SrCuO₂ has a band gap of 1.42 eV.

Cu₃Sn is metallic, so its band gap is 0 eV.

$E_g$(Cu2.05Mn0.98Sn0.99Se4) = 1.21 eV.

Al₂Cu is a metallic conductor, and has no band gap.